The band gap of BaMn2Sb2 (0.41 eV) is narrower than that of Mg0.457Mn0.543SiN2 (3.6 eV).